Values from experiment

[experimental] NaEuH6C2SO10 (P-1, 100 K): unit cell = 10.64 Å³ per atom
[experimental] H5C4SN3 (P21/c, 150 K): unit cell = 11.17 Å³ per atom
[experimental] C5H3ClNO (P-1, 90 K): unit cell = 11.88 Å³ per atom
[experimental] Gd3CCl3 (I4132): unit cell = a = 10.734 Å, 22.09 Å³ per atom
[experimental] CaFe3Si2HO9 (P21/c, 138 K): unit cell = 10.42 Å³ per atom
[experimental] K2PdCl6 (Fm-3m): unit cell = a = 9.637 Å, 24.86 Å³ per atom
[experimental] Ti2ReB2 (P4/mbm): unit cell = a = 5.898 Å, c = 3.189 Å, 11.09 Å³ per atom
[experimental] BaP2O6 (P21/c): unit cell = 13.94 Å³ per atom